With a forbidden gap of 1.37 eV, Ba2As1.25Bi0.75Se5 is a semiconductor. BaBrF (Eg = 8.3 eV) is an insulator. The forbidden gap in Ba₂DySbO₆ amounts to 4.52 eV. For BaPt₂Sb₂, the forbidden gap is zero.